Ag8SnSe6 has a band gap of 0.82 eV. The band gap in In4SnSe4 amounts to 1.6 eV. Pd3Sn2 is a metallic conductor, and has no band gap. The accepted value for the band gap of Ag2SnTe3 is 0.08 eV.